Band gap
- ZnBi12O20: 2.69 eV
- Bi2O2(OH)(NO3): 3.24 eV
- Bi2Sn2O7: 2.75 eV
- Sr3BiN: 0.89 eV
- PbBi2O6: 1.92 eV
- Bi0.5Na0.5TiO3: 3.3 eV
- Bi2Se3: 0.27 eV
- BiS2: 1.1 eV
- Bi2MoO6: 2.7 eV
- Cs3Bi2Br6.75Cl2.25: 2.67 eV